Experimental results

| composition | value [degrees], experimental |
|---|---|
| Mo3S4 (R-3): Rhombohedral cell angle (the value itself, not a change) of Mo6S6Br2, which is Mo6S8 with one S atom in four replaced by Br; R-3 in rhombohedral axes, edge 6.503 A | 94.43 |
| LaGaO3 (R-3c): Glazer tilt angle of the GaO6 octahedra about each pseudocubic axis (a-a-a-) in R-3c LaGaO3 at a hydrostatic pressure of 8.127 GPa (hardly changed from 6.56 degrees at 2.356 GPa; each is uncertain by 0.07) | 6.45 |
| TaGaO4 (P2/c, powder): Monoclinic angle beta of Cr-doped GaTaO4 with 70% of the Ta replaced by Nb, up from 90.394 degrees without Nb | 90.556 |
| LaGaO3 (R-3c): Glazer tilt angle of the GaO6 octahedra about each pseudocubic axis (a-a-a-) in R-3c LaGaO3 at a hydrostatic pressure of 2.356 GPa, just above the transition from Pbnm | 6.56 |
| BaMg(CO3)2 (R-3m): Approximate tilt of the CO3 groups out of the ab plane in the high-pressure C2/c phase of norsethite (stable above 2.32 GPa at room temperature). In the trigonal phase they lie parallel to that plane | 16.5 |
| AgC4N3 (Ima2, powder): Torsion angle between the two interpenetrating nets of a layer (the layer rippling, 2*atan[2(y_N2 - 1/2)b/c]) under a hydrostatic pressure of 0.615 GPa, down from 62.14 degrees at 0.118 GPa; a smaller angle means flatter layers | 61.01 |
| ReO3 (Pm-3m, powder): Re-O-Re bond angle of ReO3 compressed to 1.27 GPa, where octahedral tilting has made it Im-3; the angle is 180 degrees in ambient Pm-3m and falls with pressure | 166.5 |
| TaGaO4 (P2/c, powder): Monoclinic angle beta of Cr-doped GaTaO4 with 10% of the Ta replaced by Nb, up from 90.394 degrees without Nb | 90.402 |
| ZnO (P63mc, nanostructure): Position 2-theta of the wurtzite (101) X-ray reflection (Cu K-alpha) of ZnO with a nominal 3 wt% Hf, against 36.19 degrees for undoped ZnO; a lower angle means a wider plane spacing | 36.09 |
| V3S4 (C2/m, powder, I2/m setting): Monoclinic angle beta, in the I2/m setting, of V3S4 with one third of the V replaced by Fe, FeV2S4; the absolute angle, not a change | 91.92 |
| SrTiO3 (Pm-3m, film): Octahedral tilt angle in the TiO2 planes of a (001) (SrTiO3)2/(CaTiO3)2 superlattice, nearly constant through both layers (bulk SrTiO3 is untilted; measurement error about 2 degrees) | 6.096 |
| ReO3 (Pm-3m, powder): Re-O-Re bond angle in the Im-3 phase of ReO3 under a pressure of 1.27 GPa, bent from 180 degrees in Pm-3m by rotation of almost undistorted octahedra | 166.5 |
| Sr2RuO4 (I4/mmm, (001) face): In-plane rotation angle, about the c axis, of the RuO6 octahedra in the top layer of the bare, SrO-terminated (001) surface of a cleaved bulk crystal (sqrt2 x sqrt2 reconstruction); the octahedra in the bulk are unrotated (0 degrees) | 8.5 |
| P2Rh (P21/c): Monoclinic angle beta (P21/c cell) with all Rh replaced by Ir, that is in the end member IrP2 (x = 1); it is smaller than the 112.91 degrees measured in pure RhP2 (x = 0) | 111.57 |
| ReO3 (Pm-3m, powder): Re-O-Re bond angle of ReO3 compressed to 8.01 GPa, where octahedral tilting has made it Im-3; the angle is 180 degrees in ambient Pm-3m and falls with pressure | 146.4 |
| K2SnCl6 (P4/mnc, P21/n setting): Measured angle beta of the monoclinic phase (No. 14) in the P21/n setting (90 degrees in P4/mnc), stable below 255 K; temperature of measurement not stated | 90.13 |
| Sb2Te (P-3m1, powder): Cell angle beta of Sb2Te-type Sb70Te30 with 2.5 at.% Sn, up from 90 degrees without Sn, as the dopant slightly shears the trigonal cell (refined in C2/m) | 90.08 |
| Si3N4 (Fd-3m, powder): Acute N-Si-N bond angle in the SiN6 octahedron of spinel Si3N4 during room-temperature compression (hydrostatic up to 20 GPa): it shows no trend with pressure and scatters by 0.15 degrees about this value | 86.58 |
| Y2Si2O7 (C2/m): Si-O-Si bridging angle of the Si2O7 group in the zeta form (P21/m) of Y2Si2O7, bent from the straight bridge (180 degrees by symmetry) of the C2/m beta form; the absolute angle, not a difference | 156 |